CuTeBr ($E_g$ = 1.4 eV) is a semiconductor.

Ba3Sc0.5In1.5O5Cu2S2 is characterized by a band gap of around 2.09 eV.

The accepted value for the band gap of CuTaN2 is about 1.5 eV.

CuInSnSe4 has a band gap of 0.71 eV.